Experimental results

When Pu (P21/m, polycrystal, 297.9 K) is measured, the bulk modulus is 55.93 GPa.
When Ca0.97Ti0.52Si1.5O5 (C2/c) is measured, the bulk modulus is 151.9 GPa.
When VB2 (P6/mmm) is measured, the bulk modulus is 262 GPa.
Researchers measured Li2C2 (Immm, powder) and found that its bulk modulus is 39 GPa.